The energy gap is 2.53 eV in SmSF, against 2.1 eV in Cu2WS4. What is the energy gap of KSrPS4? It is 3.92 eV. Gd2SO2 has a 4.6 eV energy gap.